Some typical values of the gap are 4.65 eV for Li₂GeTeO₆ and 0.64 eV for Ba₂Cr₄GeSe₁₀.